Laboratory data

compound & method & value [muB per metal atom] \\
\hline
Fe3Ge (Fm-3m): Ferromagnetic moment per metal atom (mean over Fe and Ni) of bcc-based cubic (Fe1-xNix)3Ge with half of the Fe replaced by Ni (x = 0.5); down from 1.6 muB at x = 0.15 & experiment & 1.2 \\